Some typical values of the band gap are 7.5 eV for dilithium carbonate, 2.6 eV for Si₆O₃H₆, 1.7 eV for zinc manganese oxide, 5.0 eV for Sr(SbO₃)₂, 2.35 eV for SrCaTa₂(NO₂)₂, 2.95 eV for Pb₃Nb₄O₁₃, 2.6 eV for RbPb₂Nb₃O₁₀, 1.87 eV for Nd₄Se₃O₄, 8.1 eV for aluminium phosphate and 1.7 eV for BaNbO₂N.